SrCdGeS4's energy gap is approximately 2.6 eV. SrAlGe is a metal ($E_g$ = 0 eV).